Researchers measured Pb1.4Bi0.6Pd (I4/mcm, calorimetric) and found that its Debye temperature is 156.5 K.

Researchers measured NbSe2 (P63/mmc, layered hexagonal, calorimetric) and found that its Debye temperature is 224 K.

Researchers measured SrPtBi2 (Pnma, ceramic, orthorhombic LuNiSn2-type, calorimetric) and found that its Debye temperature is 173 K.

When Sb (R-3m) is measured, the Debye temperature is 220 K.

When YbAl3 (Pm-3m, polycrystal, elastic) is measured, the Debye temperature is 453 K.

When Ba2TeO (P4/nmm, calorimetric) is measured, the Debye temperature is 158 K.

Researchers measured LaRhAl4Si2 (P4/mmm, calorimetric) and found that its Debye temperature is 391 K.

Researchers measured Be (P63/mmc) and found that its Debye temperature is 1481 K.

When Ta0.8Hf0.2 (Im-3m, calorimetric) is measured, the Debye temperature is 256.2 K.

Researchers measured LaFeAsO (Cmme, orthorhombic low-temperature phase, calorimetric) and found that its Debye temperature is 320 K.

When CaCu1.86P2 (I4/mmm, ceramic, ThCr2Si2-type, calorimetric) is measured, the Debye temperature is 359 K.

Researchers measured MgSiN2 (Pna21, polycrystal, elastic) and found that its Debye temperature is 900 K.

When Ge (Fd-3m) is measured, the Debye temperature is 373 K.

Researchers measured Nb3Sn (Pm-3n, A15, partly tetragonal below about 40 K, calorimetric, 0 K) and found that its Debye temperature is 233.7 K.

Researchers measured LuFe2Ge2 (I4/mmm, polycrystal, calorimetric) and found that its Debye temperature is 267 K.

Researchers measured UPt3 (P63/mmc, elastic) and found that its Debye temperature is 217 K.

When Os (P63/mmc, elastic) is measured, the Debye temperature is 477 K.

Researchers measured Tb (P63/mmc) and found that its Debye temperature is 176 K.

Researchers measured CoRuVSi (F-43m, cubic LiMgPdSn-type Heusler with L2_1 Co/Ru disorder, calorimetric) and found that its Debye temperature is 383 K.

When Nb (Im-3m) is measured, the Debye temperature is 275 K.

Researchers measured BaMn2P2 (I4/mmm, ThCr2Si2-type tetragonal, calorimetric) and found that its Debye temperature is 348 K.

Researchers measured Y3Fe5O12 (Ia-3d, elastic) and found that its Debye temperature is 560 K.

Researchers measured MgPdSb (F-43m, polycrystal, calorimetric) and found that its Debye temperature is 282 K.

When CoCu2SnSSe3 (I-42m, 97% dense, elastic) is measured, the Debye temperature is 232.9 K.

When Zr (P63/mmc) is measured, the Debye temperature is 290 K.

Researchers measured W (Im-3m) and found that its Debye temperature is 400 K.

Researchers measured CsI (Pm-3m, elastic) and found that its Debye temperature is 125.6 K.

When C (Fd-3m, elastic) is measured, the Debye temperature is 2244 K.

When Ta0.95Hf0.05 (Im-3m, calorimetric) is measured, the Debye temperature is 260 K.

When FeSe (Cmme, calorimetric) is measured, the Debye temperature is 223 K.

When Gd (P63/mmc) is measured, the Debye temperature is 182 K.

When AgInTe2 (I-42d, calorimetric) is measured, the Debye temperature is 156 K.